The band gap is 0 eV for CeIr2Si2, 0 eV for CeCoSi, 0 eV for CeIrAl4Si2 and 2.5 eV for Al4SiC4.